AuTl has no bandgap: it is a metal. What is the bandgap of CsAu? It is 2.5 eV. CsCdAuS2 is a wide-gap material with a bandgap of 3.06 eV. AuIn5Te8's bandgap is around 0.77 eV.